The forbidden gap is 3.87 eV in Cs2SnCl5.6Br0.4, against 2.41 eV in Cd2Hg2Br2S2.